Experimental results

Task: give the experimental result for Cr0.868Fe0.132 (Im-3m, for Cr, 4.2 K).
Answer: ordered moment 0.3 μB